The accepted value for the band gap of Cs4PbCl6 is 4.37 eV.

For Hg3AsS4Cl, the band gap is 2.41 eV.

Lead(II) chloride (PbCl2) is known to have a band gap of 4.88 eV.

It takes 4.24 eV to lift an electron across the band gap of C16H22Cl6F2N2Sn.